Sb2Se1.5Te1.5 is known to have a band gap of 0.09 eV. It takes 1.2 eV to lift an electron across the band gap of Ga2Se0.6Te2.4. Cd4HgTe5 is a semiconductor whose band gap is 1.05 eV. The band gap of samarium(II) telluride is 0.63 eV. The band gap of TlFeTe2 (0.42 eV) is narrower than that of CuTe2Cl (1.2 eV).